Q: What unit cell has been measured for SnCl2 (Pnma)?
A: a = 7.793 Å, b = 4.43 Å, c = 9.207 Å, 26.49 Å³ per atom.

Q: What unit cell has been measured for Tb2Ge2O7 (P41212)?
A: a = 6.855 Å.